Table 5. Band gap of some solids
Material	Eg (eV)
AsSBr	2.5
SbAs	0